For mercuric bromide, $E_g$ = 3.6 eV.

Sodium bromide is characterized by a bandgap of around 7.5 eV.

Another example is Cs₂Sn₂Br₃I₃, with a bandgap of around 1.56 eV.

Take the bandgap of Hg₃AsSe₄Br to be about 2.1 eV.

$E_g$(Cs2SnCl4.25Br1.75) = 3.77 eV.

Scandium bromide (ScBr₃) is characterized by a bandgap of around 3.5 eV.

With a bandgap of 1.48 eV, chromium(III) bromide (CrBr₃) is a semiconductor.

The accepted value for the bandgap of CsSn0.28Ge0.72Br3 is 2.3 eV.

Cs2SnCl2.35Br3.65 is characterized by a bandgap of 3.4 eV.

For silver(I) bromide (AgBr), the bandgap is around 2.6 eV.